LaNi2Cu3 is metallic, so its bandgap is 0 eV. For lanthanum orthotellurate (La2TeO6), the bandgap is 4.3 eV.